The valence and conduction bands of BaPS3 are separated by approximately 4.3 eV. Al0.25Ga0.25In0.5P and Rb6(PS5)(P2S10) have band gaps of 2.25 and 2.3 eV, respectively. With a band gap of approximately 0.3 eV, P (black) is a narrow-gap material. The band gap in BaSn(PO4)2 amounts to about 3.65 eV. The accepted value for the band gap of TlDyP2Se6 is around 2.03 eV.